NaHfCuSe3 exhibits a gap of 1.3 eV.

Consider Ba(CuSe)2, which has a gap of 1.63 eV.

Cu2EuGeS4's gap is 2.32 eV.

Consider YCuOSe, which has a gap of 2.58 eV.

With a gap of approximately 1.8 eV, KCuCe2S6 is a semiconductor.

Consider cesium tribromocuprate(II) (CsCuBr3), which has a gap of 1.8 eV.